Table 5. Band gap of some solids
Material	$E_g$ (eV)
LaPtBN	0
Ta0.5Hf0.5N0.5O1.5	2.27
Nb4N3	0
LiMgN	3.3